How wide is the forbidden gap in TbO₂? It's approximately 2.0 eV. Tb₂O₃ has a forbidden gap of about 3.8 eV. Tb has no forbidden gap: it is a metal. Ta₂Ge is a metal, with no forbidden gap. Another example is BiTaO₄, with a forbidden gap of 2.7 eV. The conduction band of BaTaO₂N lies around 1.8 eV above its valence band.